The accepted value for the band gap of KBa₂Ta₃O₁₀ is about 3.5 eV. The band gap in Ba0.35Sr0.65Si2 amounts to approximately 1.15 eV. For BaRh₂, the band gap is zero. Ba₄Ge₃S₉Cl₂ possesses a band gap of 2.91 eV. For Ba₃SiSe₅, the band gap is about 2.58 eV. The band gap of Li₂BaGeS₄ is around 3.66 eV.